Cu2CdGeS3.2Se0.8 exhibits a forbidden gap of around 1.88 eV. CdSb's forbidden gap is 0.45 eV. Cd4SiS6's forbidden gap is approximately 2.75 eV. Li4CdSn2S7 is characterized by a forbidden gap of around 2.59 eV.